The band gap is 0 eV for LaPd2Ge2, 2.7 eV for Mg0.375Mn0.625GeN2, 2.02 eV for Mg2GeSe4 and 1.39 eV for Ag8GeS6.